The band gap is 0.9 eV for KSb and 1.46 eV for KCu3S2.